Reported measurements

compound & method & value [K] \\
\hline
TePb (Fm-3m): Curie-Weiss temperature of paramagnetic PbTe doped with nominally 1 and 2 at.% Gd, from chi = C/(T - theta); negative means weak antiferromagnetic coupling between Gd ions (not an ordering temperature) & experiment & -1.8 \\
MgCr2O4 (Fd-3m, powder): Curie-Weiss temperature (negative means antiferromagnetic exchange) of Mg1.02Cr1.98O4, with Mg-on-Cr antisites on 1% of the Cr sites, compensated by Cr4+; smaller in size than the -433 K of stoichiometric MgCr2O4 & experiment & -419 \\
CrCuSe2 (R3m, polycrystal): Curie-Weiss temperature of CuCrSe2 with no S (positive means net ferromagnetic exchange), against -110 K with all Se replaced by S & experiment & 5 \\
Mn2AlB2 (Cmmm): Neel temperature (antiferromagnetic order, with a ferromagnetic component appearing below about 150 K) with 64% of the Mn in Mn2AlB2 replaced by Fe, against 315 K undoped & experiment & 320 \\
Sr2Mn2O5 (Pbam, powder): Néel temperature, below which the Mn spins order antiferromagnetically (ferromagnetic and antiferromagnetic couplings coexist within each ab plane, adjacent planes are antiparallel, and the cell doubles along c) & experiment & 375 \\
Cr2CdS4 (Fd-3m): Exchange coupling constant J/kB between Cr spins (S = 3/2) in ferromagnetic CdCr2S4, derived from the Curie-Weiss temperature; positive favours parallel spins (the source does not say whether the pair energy is written with J or 2J) & experiment & 11.8 \\
CoPdO2 (R-3m): Approximate spin-glass freezing temperature of PdCoO2 with 11% of the Co replaced by Mn, from a rounded cusp in the low-field magnetization against temperature & experiment & 16 \\
Ca3MnCoO6 (R-3c, polycrystal): Néel temperature of long-range antiferromagnetic order in Ca3NiMnO6, the end member with all Co of Ca3CoMnO6 replaced by Ni (x = 1) & experiment & 17 \\
LaSi2Ru3 (P6/mmm): Onset temperature of superconducting order at a pressure of 2 GPa (up from 6.5 K at ambient pressure); it stays nearly constant to 12 GPa and then falls to 2 K near 40 GPa & experiment & 9 \\
MnSe2 (Pa-3, powder): Néel temperature of pyrite-type MnSe2: first-order transition from the paramagnet to antiferromagnetic order, marked by a jump in the magnetic susceptibility & experiment & 47.4 \\
RbAlF4 (P4/mbm, powder): Temperature of the ferroelastic structural transition of RbAlF4 from tetragonal P4/mbm (stable above) to orthorhombic Pmmn (stable below) & experiment & 282 \\
CuGeO3 (Pmma): Spin-Peierls (chain dimerisation) transition temperature with 2.9% of the Cu replaced by Ni, down from 14.04 K in the undoped crystal; the transition was not observed at 3.3% or 6% Ni & experiment & 9.17 \\
NaCN (Pmmn, powder): Antiferroelectric ordering temperature of the CN dipoles, Immm to Pmmn, with 8% of the Na in NaCN replaced by K (172 K in pure NaCN) & experiment & 148 \\
FeAgO2 (P63/mmc, orthorhombic setting): Second magnetic transition temperature of a 2H-AgFeO2 single crystal in zero field: on cooling, the spin-density wave gives way to the nonpolar proper-screw ground state, which propagates within the triangular Fe planes (k = (0, 0.4, 0), orthorhombic setting) & experiment & 9.5 \\
FeSe (P4/nmm, powder): Peritectoid temperature above which tetragonal P4/nmm FeSe decomposes into iron-deficient hexagonal NiAs-type Fe1-xSe and iron; the tetragonal phase is the stable one below it & experiment & 730 \\
Hf (P63/mmc): Temperature at which hcp (alpha) Hf transforms to bcc (beta) Hf on heating at ambient pressure; bcc is the stable phase above it & experiment & 2030 \\
NbS2 (R3m, powder): Calorimetric Debye temperature of NbS2 in the trigonal prismatic 2H form (P6_3/mmc); it is lower than the 361 K measured for the 3R (R3m) form in the same study & experiment & 304 \\
PtSe2 (P-3m1, nanostructure, 5 layers): Néel temperature (antiferromagnetic order, inferred from resistance against temperature) of semiconducting five-layer PtSe2 with about 5.5% of its Pt replaced by Fe, at the lowest gate-set hole density measured & experiment & 105 \\
Tl (P63/mmc, polycrystal): Highest superconducting transition temperature of hcp Tl under hydrostatic pressure, reached at 0.195 GPa; Tc first rises from 2.380 K at zero pressure and falls beyond this maximum & experiment & 2.395 \\
Fe (Fm-3m): Curie temperature (ferromagnetic order) of chemically disordered fcc Fe with 28 at.% of the Fe replaced by Pt & experiment & 370 \\
Ta3Sn (Pm-3n, powder): Superconducting transition temperature of A15 TaV2Sn (V replacing two thirds of the Ta in Ta3Sn), lowered from 6.4 K in Ta3Sn made the same way & experiment & 2.8 \\
Fe2SiO4 (Fd-3m, powder): Temperature below which incommensurate, amplitude-modulated antiferromagnetic order appears when all Si in spinel Fe2SiO4 is replaced by Ge (Fe2GeO4, x = 1); lower than the 12 K of Fe2SiO4 in the same study & experiment & 8.9 \\
Sn (I41/amd, powder): Temperature at which diamond-structure α-Sn begins to turn into β-Sn on heating at ambient pressure (the transition is placed between 303 and 307 K; it did not reverse on cooling to 293 K, so this is a heating onset and not the equilibrium point) & experiment & 303 \\
Pb3O4 (P42/mbc): Temperature of the structural transition on heating from orthorhombic Pbam to tetragonal P42/mbc in Pb2SnO4 (Sn on every octahedral Pb4+ site, one third of all Pb replaced). Sn raises it from about 171 K in pure Pb3O4 & experiment & 1221 \\